LaNi2Cu3 is a metal ($E_g$ = 0 eV).

The conduction band of CuInS1.2Se0.8 lies around 1.16 eV above its valence band.

How wide is the forbidden gap in CuI? It's about 3.0 eV.

The valence and conduction bands of YCuTe2 are separated by 0.6 eV.